Band gap
- Sn₃PO₅F: 3.62 eV
- Rb₃AuP₂Se₈: 2.22 eV
- Al0.25Ga0.25In0.5P: 2.25 eV
- K₄GeP₄S₁₂: 3.0 eV